Values from experiment

[measured] Na4MoO5 (P-1): unit cell = 12.72 Å³ per atom